The valence and conduction bands of SrZn₂P₂ are separated by about 1.7 eV. The band gap is 3.75 eV in Li₂SrGeS₄, against 3.71 eV in Sr₂NiTeO₆. Sr₂MgWO₆ possesses a band gap of 3.6 eV. SrSn₄ is a metallic conductor, and has no band gap. BaSrZnWO₆ has a wider band gap (3.5 eV) than BaSrTa₂(NO₂)₂ (1.95 eV). SrTa₂O₆ (orthorhombic) is a wide-gap material whose band gap is 4.4 eV. Sr₃Sc₂Cu₂S₂O₅'s band gap is 3.14 eV. Sr₃Sc₂Ag₂Se₂O₅ has a 2.4 eV band gap.